Experimental results

formula, source, unit cell
"H7C6NO3 (P21/c, 200 K)", measured, 10.2 Å³ per atom
"PbBiO2Br (I4/mmm, powder, tetragonal Sillen X)", measured, "a = 3.98 Å, c = 12.77 Å"